| Material | Band gap (eV) |
|---|---|
| diterbium trioxide | 3.8 |
| terbium dodecaboride (TbB12) | 0 |
| Tb4O4Se3 | 1.38 |
| Tc2Zr | 0 |
| Mo3Tc | 0 |
| RuSb2Te | 1.2 |
| Mo0.91W0.09Te2 | 0.98 |
| ruthenium ditelluride (RuTe2) | 0.25 |
| Ba3Ge2O4Te3 | 2.08 |
| iron ditelluride | 0.92 |